MoRuP is metallic, so its energy gap is 0 eV. $E_g$(Na3PS4) = 4.05 eV.